Zirconium tungstate possesses a band gap of 4.0 eV. CsTi0.5W1.5O6 has a band gap of approximately 3.5 eV.